Reported measurements

Mn2AlB2 (Cmmm, powder, 3 K): Ferromagnetic component of the canted ordered moment, averaged over the mixed Mn/Fe site, with 77% of the Mn in Mn2AlB2 replaced by Fe | lab-measured | value 0.97 muB per metal atom
Mn2AlB2 (Cmmm, powder, 2 K): Saturation magnetization at 2 K, averaged per Mn or Fe atom, with 77% of the Mn in Mn2AlB2 replaced by Fe | lab-measured | value 0.9 muB per metal atom
Mn2AlB2 (Cmmm, powder, 8 K): Antiferromagnetic component of the canted ordered moment, averaged over the mixed Mn/Fe site, with 81% of the Mn in Mn2AlB2 replaced by Fe | lab-measured | value 0.24 muB per metal atom
Mn2AlB2 (Cmmm, powder, 2 K): Saturation magnetization at 2 K, averaged per Mn or Fe atom, with 81% of the Mn in Mn2AlB2 replaced by Fe | lab-measured | value 1.12 muB per metal atom